Some typical values of the band gap are 3.22 eV for ZnMoO4, 0.17 eV for Dy2Mo2O7, 0 eV for MoP2, 0 eV for Mo0.5Tc0.5, 0 eV for Mo2Re and 1.0 eV for MoTe2.